| Material | Eg (eV) |
|---|---|
| Pb2GeSe4 | 1.42 |
| Pb3Nb4O13 | 2.95 |
| PbBi2Se4 | 0.32 |
| Na2MgPb | 0 |
| Pb3Ca | 0 |
| PbVO3Cl | 2.25 |